For FeC₂(SN)₂, $E_g$ = 3.2 eV.

For C₁₄H₁₀, $E_g$ = 3.9 eV.

The accepted value for the band gap of K₂Pb₃C₃O₉F₂ is 4.32 eV.

What is the band gap of Y₂I₂C₂? It has none, as it is a metal.

Thorium dicarbide (ThC₂) has no band gap: it is a metal.

It takes 5.47 eV to lift an electron across the band gap of C (diamond).